## BaFeO2.5 (P21/c, powder, monoclinic vacancy-ordered perovskite, for Fe, 300 K)
Experimental results
ordered moment: 4.2 μB

## Cr6Ge6Tb (P6/mmm, by neutron diffraction, on a powder, for Tb)
Experimental results
ordered moment: 8.74 μB

## TbMn2Si2 (I4/mmm, powder, for Tb, 4.2 K)
Experimental results
ordered moment: 8.9 μB

## BaFe2As2 (Fmmm, low-temperature orthorhombic, for Fe)
Experimental results
ordered moment: 1 μB

## Gd(SiNi)2 (I4/mmm, polycrystal, for Gd, 2 K)
Experimental results
ordered moment: 7 μB

## UPd2Ge2 (I4/mmm, powder, for U, 4.2 K)
Experimental results
ordered moment: 1.97 μB

## ErNi2B2C (I4/mmm, give or take 0.1, taking the spin-density wave as square, at 1.5 K, by neutron diffraction, on a polycrystal, for Er)
Experimental results
ordered moment: 7.19 μB

## Sr2Cu3(SeO)2 (I4/mmm, powder, for Cu, 1.7 K)
Experimental results
ordered moment: 0.39 μB